What is the band gap of LiGaS2? It is 4.15 eV. Take the band gap of Ga0.2In0.8P to be 1.54 eV. Ga(IO3)3 is characterized by a band gap of approximately 3.94 eV. ThGa2 has a band gap of 0 eV. It is a metal.